Reported measurements

| formula | unit cell, experimental |
|---|---|
| Mo8O23 (P2/c) | 14.09 Å³ per atom |
| YFe2Ge2 (I4/mmm, polycrystal) | a = 3.966 Å, c = 10.43 Å |
| ZnPH6C5NCl2O3 (P21/c, 110 K) | 12.99 Å³ per atom |
| CeSiBO5 (P31) | a = 6.85 Å, c = 6.7 Å, 11.34 Å³ per atom |
| Cs2NaInCl6 (Fm-3m, powder, cubic double perovskite, 300 K) | a = 10.53 Å |
| ZrTi2O (Cmmm) | a = 4.838 Å, b = 8.147 Å, c = 6.107 Å, 15.04 Å³ per atom |
| KBrF6 (R-3, K[AsF6] type, 100 K) | a = 7.445 Å, c = 7.287 Å |
| C6H4O2N2S3 (P21/c, 100 K) | 12.87 Å³ per atom |
| K2NaGaAs2 (Ibam) | a = 6.733 Å, b = 14.809 Å, c = 6.574 Å, 27.31 Å³ per atom |
| NaLa2RuO6 (P21/c) | 13.24 Å³ per atom |
| GdMn2Si2 (I4/mmm) | c = 10.47 Å |
| Li2UO4 (Pnma) | a = 10.547 Å, b = 6.065 Å, c = 5.134 Å, 11.73 Å³ per atom |